Values from experiment

compound & method & value [K] \\
\hline
SrFeO3 (Pm-3m, film): Temperature of the transition between helimagnetic phase II and low-temperature helimagnetic phase I, on cooling, under +0.5% tensile biaxial strain in the (001) plane, against 56 K quoted for the unstrained bulk & experiment & 83 \\
MnInNi2 (Fm-3m, film, 60 nm, (110) face): Curie temperature (ferromagnetic order) of a nominally 60 nm (110)-oriented L21 Ni2MnIn film on InAs(001), lower than the 315 K of a 100 nm film grown alike (the source's sentence misprints the unit of both as °C; elsewhere it gives 315 K) & experiment & 300 \\
SrSnO3 (Pnma, powder): Temperature at which bulk SrSnO3 changes on heating from orthorhombic Pnma (a-a-c+ octahedral tilts) to orthorhombic Imma (a-a-c0 tilts) & experiment & 905 \\
Sm2MnNiO6 (P21/c, polycrystal): Ferromagnetic Curie temperature of the Ni-Mn sublattice with 3.8% Ni/Mn antisite disorder (Ni on Mn sites paired with Mn on Ni sites, by neutron diffraction); the better-ordered reference, 3.0 K above the sample with 11.8% & experiment & 159.6 \\